Band-gap energy
- Nd₄(GeS₄)₃: 2.62 eV
- Na₈Pb₂(Ge₂S₆)₂: 2.43 eV
- Cu₂EuGeSe₄: 1.74 eV
- Ge₂SeS: 1.28 eV
- CsBiGeS₄: 2.28 eV
- Tl₂Ge₂S₅: 2.6 eV